For Sr2CuO3, Eg = 1.5 eV.

The band gap of SrNbO2N (1.8 eV) is narrower than that of BaSrZnWO6 (3.5 eV).

For Sr2TiO3F2, Eg = 3.36 eV.

Sr0.97La0.03TiO3 is characterized by a band gap of approximately 3.12 eV.

The valence and conduction bands of Sr3AlSb3 are separated by around 0.7 eV.

SrZnSnSe4 (Eg = 2.14 eV) is a semiconductor.

With a band gap of about 1.95 eV, BaSrTa2(NO2)2 is a semiconductor.

Sr2ScO3CuSe possesses a band gap of 2.95 eV.

The conduction band of SrBi2O6 lies approximately 1.93 eV above its valence band.